Some typical values of the energy gap are 0 eV for Ge₅Ir₃Y₂ and 1.0 eV for BaGe₂.